## Ca2Sr2IrO6 (R-3, K4CdCl6-derived rhombohedral)
Lab-measured results
magnetic order: antiferromagnetic

## B12Tb (Fm-3m, at low temperature)
Lab-measured results
magnetic order: antiferromagnetic

## B2CU (Pmma, down to 4.2 K, by magnetic susceptibility)
Lab-measured results
magnetic order: none

## CoF2 (P42/mnm, at low temperature)
Lab-measured results
magnetic order: antiferromagnetic